Values from experiment

| formula | value [A], measured |
|---|---|
| AsS (C2/c): Short As...As contact between neighbouring As4S4 molecules in beta-As4S4 at 2.70 GPa of hydrostatic pressure, down from 3.5491 A at ambient pressure | 3.277 |
| TiZnO3 (R-3, powder): Lattice constant a (hexagonal axes) of ZnTiO3 in the LiNbO3-type R3c phase recovered from high pressure; larger than the 5.079 A measured for the ilmenite R-3 phase | 5.0945 |